The gap is 3.65 eV for BaSn(PO₄)₂, 3.92 eV for KSrPS₄, 1.3 eV for LiCdP and 1.8 eV for cadmium germanium diphosphide (CdGeP₂).